SnSe0.67S0.3I0.03
Band gap: 0.97 eV

BiOI
Band gap: 1.79 eV

K2PtI6
Band gap: 1.36 eV

SnI2
Band gap: 2.4 eV